| Material | Band gap (eV) |
|---|---|
| lithium bismuthate | 1.63 |
| Nd2SO2 | 4.28 |
| LuFe2O4 | 0.5 |
| Ba2CoWO6 | 2.46 |
| Na2Te3Mo3O16 | 2.95 |
| Mg(SbO3)2 | 4.05 |